IrW3 has a band gap of 0 eV. It is a metal.

How wide is the band gap in RbWTaO6? It's approximately 3.8 eV.

The band gap of CuBi(WO4)2 (1.8 eV) is narrower than that of CsTi0.5W1.5O6 (3.5 eV).